Laboratory data

LaRhGe3 (I4mm, tetragonal BaNiSn3-type, calorimetric) by measurement -> Debye temperature 296 K
NbTaTi (Im-3m, calorimetric) by measurement -> Debye temperature 222 K
Ti2AlN (P63/mmc, polycrystal, elastic) by measurement -> Debye temperature 730 K
LaIr3Ga2 (P6/mmm, ceramic, hexagonal CeCo3B2-type, calorimetric) by measurement -> Debye temperature 331 K
La(GaPd)2 (Cmme, calorimetric) by measurement -> Debye temperature 174 K
FeSi (P213, elastic) by measurement -> Debye temperature 680 K
V1.08Ru0.92 (Pm-3m, calorimetric) by measurement -> Debye temperature 420 K
CaOs4P12 (Im-3, ceramic, filled skutterudite, calorimetric) by measurement -> Debye temperature 560 K
TaNb (Im-3m, calorimetric) by measurement -> Debye temperature 260 K
Ba0.89Sr0.11Pb3 (R-3m, calorimetric) by measurement -> Debye temperature 132 K
Mo (Im-3m) by measurement -> Debye temperature 450 K
Cu4Sn7S16 (R-3m, ceramic, 99% dense, rhombohedral, elastic, 300 K) by measurement -> Debye temperature 300 K
Mo4ReSi3 (I4/mcm, calorimetric) by measurement -> Debye temperature 403 K
TlCl (Pm-3m, elastic) by measurement -> Debye temperature 141 K
Al2O3 (R-3c, calorimetric) by measurement -> Debye temperature 1035 K
BaRh2 (Fd-3m, calorimetric) by measurement -> Debye temperature 178 K
Te (P3121) by measurement -> Debye temperature 152 K
FeSe (Cmme, calorimetric) by measurement -> Debye temperature 223 K
La3Ni2B2N2.9 (I4/mmm, calorimetric) by measurement -> Debye temperature 329 K
CsBr (Pm-3m, elastic) by measurement -> Debye temperature 149 K
SrCu2As2 (I4/mmm, ThCr2Si2-type tetragonal, calorimetric) by measurement -> Debye temperature 274 K
ThBe13 (Fm-3c, from the heat capacity) by measurement -> Debye temperature 618 K
BaCu2SnSe4 (Ama2, polycrystal, calorimetric) by measurement -> Debye temperature 210 K
Zr2Fe (I4/mcm, polycrystal, calorimetric) by measurement -> Debye temperature 261 K